{"formula": "Ti2O3 (R-3c, film): Slope of the semiconductor-to-semimetal (gap-closing) transition temperature of Ti2O3 against the room-temperature c/a ratio, for c/a up to 2.75 (bulk: 433 K at 2.639); negative means that elongating c along [0001] while a contracts lowers the transition, by about 30 K per 0.01 in c/a. Films deformed by their growth conditions, not by an applied uniaxial stress", "source": "experimental", "value [10^3 K per unit of c/a]": -3}